Experimental results

By experiment, one obtains for Ba2Ca(BO2)6 (R-3) a unit cell of a = 7.17 Å, c = 17.68 Å.
By experiment, one obtains for C7H8N4 (P21212, 293 K) a unit cell of a = 8.04 Å, b = 10.54 Å, c = 4.36 Å, 9.7 Å³ per atom.
Measurements on ScMn6Sn6 (P6/mmm) yield a unit cell of a = 5.49 Å, c = 8.99 Å.
Measurements on CsSmSiS4 (P212121, powder) yield a unit cell of a = 6.39 Å, b = 6.71 Å, c = 17.71 Å.
Measurements on ErNiSb (F-43m) yield a unit cell of a = 6.27 Å, 20.6 Å³ per atom.
By experiment, one obtains for RbPbCO3F (P-6m2, 213 K) a unit cell of a = 5.35 Å, c = 4.83 Å.
By experiment, one obtains for KMoP2O7 (P21/c) a unit cell of 13.9 Å³ per atom.
Measurements on B2PdO4 (I-42d) yield a unit cell of a = 11.67 Å, c = 5.7 Å, 9.2 Å³ per atom.
By experiment, one obtains for BiH12C3S3N6Cl3 (P3, 299 K) a unit cell of a = 13.59 Å, c = 7.14 Å, 13.6 Å³ per atom.
Measurements on MgGa2Se4 (R-3m) yield a unit cell of a = 3.95 Å, c = 38.89 Å.
Measurements on CoSe2 (Pa-3) yield a unit cell of a = 5.86 Å, 16.8 Å³ per atom.
By experiment, one obtains for TaNi2 (I4/mmm) a unit cell of a = 3.15 Å, c = 7.91 Å, 13.1 Å³ per atom.
By experiment, one obtains for Sr2NiTeO6 (C2/m, powder) a unit cell of c = 5.62 Å.
Measurements on GdCo3B2 (P6/mmm) yield a unit cell of a = 5.06 Å, c = 3.02 Å, 11.2 Å³ per atom.
By experiment, one obtains for Cs2LiNdB2O6 (Pbcm, 296 K) a unit cell of a = 7.21 Å, b = 9.96 Å, c = 10.33 Å, 15.5 Å³ per atom.
By experiment, one obtains for K2TeBr6 (P21/c, powder) a unit cell of a = 7.52 Å, b = 7.57 Å, c = 13.04 Å.
By experiment, one obtains for YAuSn (P63mc) a unit cell of a = 4.64 Å.
By experiment, one obtains for CuH4C6NO2 (Fdd2, 296 K) a unit cell of a = 12.83 Å, b = 26.61 Å, c = 7.25 Å, 11.0 Å³ per atom.
Measurements on SiC (Cmc21, 292 K) yield a unit cell of a = 3.08 Å, b = 5.33 Å, c = 15.12 Å, 10.3 Å³ per atom.
By experiment, one obtains for Rb2ZnH12S2O14 (P21/c, 293 K) a unit cell of 11.1 Å³ per atom.
Measurements on Rb4Nb11O30 (R-3m) yield a unit cell of a = 7.53 Å, c = 43.39 Å, 15.8 Å³ per atom.
By experiment, one obtains for Sr2CoTeO6 (P21/c, powder, 295 K) a unit cell of b = 5.61 Å.
Measurements on PbCl2 (Pnma) yield a unit cell of b = 4.52 Å.
By experiment, one obtains for Te2Rh3 (Cmcm) a unit cell of a = 3.7 Å, b = 12.45 Å, c = 7.69 Å, 17.7 Å³ per atom.